| Compound | Band gap (eV) |
|---|---|
| PbGeS3 | 2.57 |
| Pb3Se2Br2 | 1.48 |
| Pb2MoO5 | 4.25 |
| PbSbO2I | 2.48 |
| UPb3 | 0 |
| Pb2Pd | 0 |